What is the gap of Rh3La7? It has none, as it is a metal. Sc6RhTe2 has a gap of 0 eV. It is a metal. Eg(CuRhO2) = 1.9 eV. For RhZr2, the gap is zero. TiRh3 has no gap: it is a metal. LaRh3 is a metal (Eg = 0 eV).